Table 7. Band-gap energy of some solids
Material	$E_g$ (eV)
Ta3Be2	0
Bi(SbTe2)3	0.17
Na0.5Bi2.5Nb2O9	3.46
Cs3Sb0.96Bi1.04Cl9	2.83
Bi4Ti3O12	3.1
GeBi4Te7	0.21